It takes around 2.17 eV to lift an electron across the band gap of NaSnAsS₄. The band gap of Cu₂S (chalcocite) is about 1.2 eV. KEuSiS₄ is a semiconductor with a band gap of around 1.72 eV. BaHf0.54Zr0.46S3 has a band gap of about 1.94 eV.